Experimental results

| formula | value [A], experimental |
|---|---|
| AlF3 (R-3c, powder, 295 K): Hexagonal lattice constant a when compressed to 30.3 GPa (4.9295 Å at zero pressure) | 4.276 |